Experimental results

formula	value (experimental) [A]
GaN (P63mc, film): Length of the axial Sc-N bond (along c) in wurtzite ScxGa1-xN at x = 0.059; the matching Ga-N bond in pure GaN is 1.960 A	2.08
MgTi2O5 (Cmcm, (Cmcm setting): Lattice constant c (Cmcm setting; b in Bbmm) at a hydrostatic pressure of 7.51 GPa, down from 10.0190 A at zero pressure	9.8352